Sr₄V₂(Se₂O₇)₃ possesses a band gap of around 2.66 eV.

Another example is Cd(SbO₃)₂, with a band gap of 3.48 eV.

E_g(Li₂Cd₃(SeO₃)₄) = 4.88 eV.

Take the band gap of Er₂Ti₂S₂O₅ to be approximately 1.94 eV.

How wide is the band gap in cobalt orthogermanate? It's about 3.16 eV.

The band gap in BaIn₂O₄ amounts to 2.8 eV.

What is the band gap of gadolinium titanate (Gd₂Ti₂O₇)? It is 3.5 eV.

Ti0.997V0.003O2 is a wide-gap material with a band gap of around 3.16 eV.

For lithium iridate (Li₂IrO₃), the band gap is about 0.34 eV.

What is the band gap of Ti0.99Sn0.01O2? It is approximately 3.32 eV.